KCu₄S₃ is a metal ($E_g$ = 0 eV). CeErS₃ is a semiconductor with a band gap of around 1.3 eV. The conduction band of BaGeOS₂ lies 4.43 eV above its valence band. The conduction band of K₁₀Zn₄Ge₄S₁₇ lies 3.34 eV above its valence band. Na₂Zn₂S₃ possesses a band gap of 3.6 eV. How wide is the band gap in Cs₂Ag₂SnS₄? It's about 2.72 eV. $E_g$(Ba₅In₄Te₄S₇) = 2.13 eV. Ag₇PbP₃S₁₂ ($E_g$ = 2.09 eV) is a semiconductor. Cu₂MnGeS₄ has a band gap of around 2.21 eV. For K₂Zn₃S₄, $E_g$ = 3.7 eV.